LiGaTe2 is a semiconductor whose band gap is about 2.31 eV.

Mn2Ga2S5 has a 1.58 eV band gap.

CuGaS2 is known to have a band gap of 2.43 eV.

Ga2.25As0.75Se2.25's band gap is 1.7 eV.

Gd3Ga3Al2O12 has a 5.96 eV band gap.

The band gap of CuGaSe0.75Te1.25 (1.44 eV) is narrower than that of In0.8Ga1.2HgSe4 (1.89 eV).

Ga4Fe3 has no band gap: it is a metal.

The band gap in CuGa0.95In0.05S2 amounts to 2.41 eV.

Mo2GaC is a metal (Eg = 0 eV).